Some typical values of the band gap are 1.0 eV for Ag6HgSiSe6, 2.03 eV for magnesium silicon diphosphide (MgSiP2), 7.15 eV for lutetium pyrosilicate (Lu2Si2O7) and 3.33 eV for AgLaSiS4 (P21/c).